Some typical values of the gap are 2.02 eV for C18H42Bi2I9N3, 3.1 eV for Ba1.8H2.6I, 2.32 eV for PbI2, 4.33 eV for Cs3ZnI5, 4.52 eV for Sc(IO3)3, 3.74 eV for Cs5Cu3Cl6I2, 2.04 eV for Tl6SI4, 2.59 eV for Bi5O7I, 0.38 eV for BiTeI and 2.13 eV for HgI2 (tetragonal).